The band gap is 0 eV for NpSn3, 3.44 eV for Zn2TiO4, 3.3 eV for SrCu2O2, 1.45 eV for ThTeO, 1.5 eV for CuFeO2, 1.4 eV for Rh2O3 (I), 4.35 eV for LaNbO4, 4.37 eV for LiIO3, 7.6 eV for SrAl12O19 and 3.26 eV for SbO2.